E_g(Pb0.88Ge0.12Se) = 0.28 eV.

SbSeBr is known to have a band gap of around 1.84 eV.

The valence and conduction bands of BaCuSeF are separated by around 3.0 eV.

For Zn0.11Cd0.89Se, the band gap is 1.82 eV.

Cd0.56Mg0.44Se is known to have a band gap of 2.7 eV.

MoSe2 exhibits a band gap of around 1.1 eV.